Table 4. Bandgap of some solids
Material	$E_g$ (eV)
KEuSiS4	1.72
EuZrS3	1.09
LiEuPSe4	2.0
Eu(CdP)2	1.23
EuCu2SnSe4	1.55
Eu2O3	4.3
EuRhIn	0
EuErCuS3	1.93
Eu2Ga3Ir	0
Eu(MgBi)2	0.3